Li0.1Zn0.9Ge1.1Ga0.9N3 is a wide-gap material with a bandgap of about 3.1 eV. For LiNb3O8, the bandgap is 3.71 eV. Li2MgSnSe4 has a bandgap of 2.62 eV. LiMo6Se8 is a metallic conductor, and has no bandgap. How wide is the bandgap in SrLiAl3N4? It's around 4.7 eV. Li4SnS4 has a 3.54 eV bandgap.